For H2O, the band gap is around 7.4 eV.

Mg2NiH4 is known to have a band gap of about 1.68 eV.

Eg(MgSn(OH)6) = 4.09 eV.

What is the band gap of C24H26N2O2S2? It is around 2.74 eV.